CuTe2Br is a semiconductor with a band gap of around 1.2 eV.

For copper ditelluride, the band gap is zero.

Lead monotelluride (PbTe) is characterized by a band gap of approximately 0.31 eV.

What is the band gap of Bi3Te? It has none, as it is a metal.